When AlHO2 (Pmn21) is measured, the elastic constant C22 is 295.4 GPa.